Cd₂BiVO₆ has a 2.78 eV energy gap.

V₆C₅ is a metal, with no energy gap.

The energy gap of zinc metavanadate is 2.09 eV.

Te₂V₂O₉ is a semiconductor. Its energy gap is 2.0 eV.

The energy gap of iron(III) vanadate (FeVO₄) (2.1 eV) is narrower than that of Ti0.9532V0.0468O2 (3.12 eV).

Metallic uranium is a metal ($E_g$ = 0 eV).

Another example is UFe₄P₁₂, with an energy gap of 0.05 eV.

Uranium dodecaboride is metallic, so its energy gap is 0 eV.

UPS is a metal ($E_g$ = 0 eV).